Na2Ti6O13 is a wide-gap material with a band gap of approximately 3.5 eV.

Cs2TiI6 possesses a band gap of around 1.02 eV.

Sr3Ti2O5F4's band gap is 3.51 eV.

Pb0.67La0.22TiO3 exhibits a band gap of about 3.26 eV.

Ti2S is metallic, so its band gap is 0 eV.

Take the band gap of Gd2Ti2O7 to be 3.5 eV.

Ti3AlC2 has no band gap: it is a metal.

Ti3SiC2 has a band gap of 0 eV. It is a metal.

Ti4Co2O is a metal, with no band gap.

BaLa4Ti4O15 is characterized by a band gap of approximately 3.85 eV.